Values from experiment

Task: give the experimental result for NdScO3 (Pnma, orthorhombic perovskite, along c, 300 K).
Answer: static permittivity 25.5

Q: What static permittivity has been measured for Al0.99Fe0.01HO2 (Pnma, along a)?
A: 9.146.

Task: give the experimental result for Ba3V2O8 (R-3m, polycrystal).
Answer: static permittivity 11.3

Task: give the experimental result for Hf0.5Zr0.5O2 (Pca21, film, 10 nm, orthorhombic Pca2_1 (ferroelectric), 300 K).
Answer: static permittivity 32

Q: What static permittivity has been measured for KClO4 (Pnma, 295 K)?
A: 5.9.

Task: give the experimental result for SnO2 (P42/mnm, in the basal plane).
Answer: static permittivity 13.5

Q: What static permittivity has been measured for CaO (Fm-3m)?
A: 11.1.

Task: give the experimental result for BaSiO3 (P212121, polycrystal, 92.4% dense).
Answer: static permittivity 11.1

Task: give the experimental result for Bi2SiO5 (Cc, nanostructure, monoclinic Aurivillius-type layered, along a).
Answer: static permittivity 32.4

Task: give the experimental result for Sr5Ta3.5Nb0.5O15 (P-3m1).
Answer: static permittivity 34.9

Q: What static permittivity has been measured for Sr3LaTa3O12 (R-3m)?
A: 30.

Q: What static permittivity has been measured for Ba2TbNbCe0.018O6.036 (I4/m)?
A: 39.